{"formula": "TaTe4 (P4/mcc)", "source": "experimental", "unit cell": "a = 6.515 Å, c = 6.811 Å"}
{"formula": "Ga1.6Al0.4O3 (C2/m, monoclinic beta-Ga2O3 type, C2/m setting)", "source": "experimental", "unit cell": "a = 12.138 Å, b = 3.013 Å, c = 5.772 Å"}
{"formula": "H6C6NCl (Pnma, 120 K)", "source": "experimental", "unit cell": "a = 8.594 Å, b = 7.239 Å, c = 9.19 Å, 10.21 Å³ per atom"}
{"formula": "H12PtC3N2Cl2 (P21/c, 293 K)", "source": "experimental", "unit cell": "10.73 Å³ per atom"}
{"formula": "C13H9O (P21/c, 200 K)", "source": "experimental", "unit cell": "9.95 Å³ per atom"}
{"formula": "Co0.08Fe0.92Si (P213)", "source": "experimental", "unit cell": "a = 4.482 Å"}
{"formula": "Ni3Se4 (C2/m, powder)", "source": "experimental", "unit cell": "b = 3.63 Å"}
{"formula": "RbNa2BO3 (Pmmn)", "source": "experimental", "unit cell": "c = 5.549 Å"}
{"formula": "Zn0.7Fe0.3Cu2GeSe4 (I-42m)", "source": "experimental", "unit cell": "a = 5.608 Å, c = 11.094 Å"}
{"formula": "Rb7Sb3Cl16 (P-62m, hexagonal, zero-dimensional, with disordered dimer layers, 300 K)", "source": "experimental", "unit cell": "a = 12.98 Å, c = 34.252 Å"}
{"formula": "NdGa3B4O12 (R32)", "source": "experimental", "unit cell": "a = 9.5 Å, c = 7.502 Å, 9.77 Å³ per atom"}
{"formula": "Sc6RhTe2 (P-62m, polycrystal, 295 K)", "source": "experimental", "unit cell": "a = 7.74 Å"}
{"formula": "BeAu (P213)", "source": "experimental", "unit cell": "a = 4.668 Å, 12.71 Å³ per atom"}
{"formula": "NdNiO3 (Pnma)", "source": "experimental", "unit cell": "a = 5.38 Å, b = 7.606 Å, c = 5.388 Å, 11.02 Å³ per atom"}
{"formula": "C6H4ClN (P21/c, 100 K)", "source": "experimental", "unit cell": "10.88 Å³ per atom"}
{"formula": "LiVPO4F (P-1)", "source": "experimental", "unit cell": "a = 5.169 Å, b = 5.309 Å"}
{"formula": "SrPdGe3 (I4mm, powder)", "source": "experimental", "unit cell": "a = 4.468 Å"}
{"formula": "BaS3 (P21212)", "source": "experimental", "unit cell": "a = 8.32 Å, b = 9.64 Å, c = 4.82 Å, 24.16 Å³ per atom"}
{"formula": "H3C3NO (P21/c, 296 K)", "source": "experimental", "unit cell": "9.28 Å³ per atom"}
{"formula": "Mg0.9359Li0.0641 (P63/mmc)", "source": "experimental", "unit cell": "a = 3.203 Å, c = 5.189 Å"}
{"formula": "GdCo3Ni2 (P6/mmm)", "source": "experimental", "unit cell": "a = 4.948 Å, c = 3.98 Å"}
{"formula": "Ti3GaO (Cmcm)", "source": "experimental", "unit cell": "a = 3.095 Å, b = 10.644 Å, c = 8.321 Å"}
{"formula": "RbYbF3 (Pm-3m)", "source": "experimental", "unit cell": "a = 4.53 Å"}
{"formula": "Ba2Cu5F14 (C2/c)", "source": "experimental", "unit cell": "13.23 Å³ per atom"}
{"formula": "RbAuBr3 (C2/m)", "source": "experimental", "unit cell": "33.93 Å³ per atom"}
{"formula": "Ni3Ge (Pm-3m)", "source": "experimental", "unit cell": "a = 3.572 Å"}
{"formula": "SrHg (Pm-3m, powder)", "source": "experimental", "unit cell": "a = 3.946 Å"}
{"formula": "GdMn6Sn6 (P6/mmm)", "source": "experimental", "unit cell": "a = 5.535 Å, c = 9.029 Å"}
{"formula": "V (Im-3m, polycrystal)", "source": "experimental", "unit cell": "a = 3.029 Å"}
{"formula": "N3H14TbC4O12S2 (P-1, 100 K)", "source": "experimental", "unit cell": "10.92 Å³ per atom"}
{"formula": "SrNiF6 (R-3m)", "source": "experimental", "unit cell": "a = 7.074 Å, c = 6.656 Å, 12.02 Å³ per atom"}
{"formula": "C10H7N3O (P-1, 120 K)", "source": "experimental", "unit cell": "10.15 Å³ per atom"}